Laboratory data

Experiments find that AgF (Fm-3m, rock salt, 100 K) has a unit cell of a = 4.92 Å.
Experiments find that KBH4 (P42/nmc, powder, 10 K) has a unit cell of a = 4.7 Å, c = 6.6 Å.
Experiments find that HoNiSb (F-43m) has a unit cell of a = 6.29 Å, 20.7 Å³ per atom.
Experiment gives H4C6SeBr2O2 (Pc, 120 K) a unit cell of 14.0 Å³ per atom.
Experiments find that Li2CoNiO4 (R-3m) has a unit cell of a = 2.85 Å, c = 14.16 Å.
Experiments find that H4WNCl6 (C2/c) has a unit cell of 17.6 Å³ per atom.
Experiments find that Ba3Er2P4S16 (Pbcn, 293 K) has a unit cell of a = 19.08 Å, b = 10.24 Å, c = 12.57 Å, 24.6 Å³ per atom.
Experiments find that C7H4Cl2O (P21, 120 K) has a unit cell of a = 3.81 Å, b = 14.89 Å, c = 6.2 Å.
Experiment gives Sb2Te3 (R-3m, rhombohedral layered (R-3m), hexagonal cell) a unit cell of a = 4.26 Å.
Experiment gives Sr5Nb4O15 (P-3c1, powder) a unit cell of a = 5.66 Å.
Experiment gives Pb3O4 (Pbam, 140 K) a unit cell of a = 8.66 Å, b = 8.95 Å, c = 6.56 Å, 18.2 Å³ per atom.
Experiment gives CsGdS2 (P63/mmc) a unit cell of a = 4.11 Å.
Experiment gives Sr2ScNbO6 (P21/c, powder, 295 K) a unit cell of a = 5.7 Å, b = 5.7 Å.
Experiment gives AgTaF6 (P42/mcm) a unit cell of c = 9.61 Å.
Experiment gives V2AlC (P63/mmc, polycrystal) a unit cell of a = 2.91 Å, c = 13.14 Å.
Experiments find that Ca2Co2O5 (P2/c, 240 K) has a unit cell of 11.9 Å³ per atom.
Experiments find that V0.92Sb0.92O4 (P42/mnm, 293 K) has a unit cell of a = 4.62 Å, c = 3.04 Å.
Experiments find that TaNbVTiAl0.4 (Im-3m, BCC solid solution) has a unit cell of a = 3.23 Å.
Experiment gives Zr1.6Nb0.4Al0.6Sn0.4C (P63/mmc) a unit cell of a = 3.29 Å, c = 14.46 Å.
Experiments find that ZnCN2 (I-42d, 293 K) has a unit cell of a = 8.8 Å, c = 5.43 Å, 13.2 Å³ per atom.
Experiments find that Cu4SnS4 (P21/c, monoclinic low-temperature phase, Cu4GeS4 type, 170 K) has a unit cell of a = 10.06 Å, b = 13.49 Å, c = 10.09 Å.
Experiment gives CoNiPt2 (P4/mmm) a unit cell of a = 2.7 Å.
Experiment gives RbCeTeSe (R-3m, alpha-NaFeO2 type delafossite, 300 K) a unit cell of a = 4.52 Å, c = 24.63 Å.
Experiments find that In2NiS4 (Fd-3m) has a unit cell of a = 10.51 Å.